What is the band gap of Zn3GaInS6? It is around 3.26 eV. The band gap in Cu0.675Ga0.62Ge0.365S2 amounts to 2.24 eV.